The bandgap is 4.4 eV in lithium aluminum nitride (Li₃AlN₂), against 1.98 eV in lithium zinc nitride (LiZnN).

BeGeN₂ is a wide-gap material with a bandgap of 4.9 eV.

Take the bandgap of thorium nitride chloride (ThNCl) to be 3.79 eV.